Band gap
- Ca₃Mn₂O₇: 1.29 eV
- Mn: 0 eV
- Ba₂Mn₂Sb₂O: 0.59 eV
- LaOMnAs: 1.07 eV
- Mn₃Pt: 0 eV
- MnC₂(SN)₂: 4.2 eV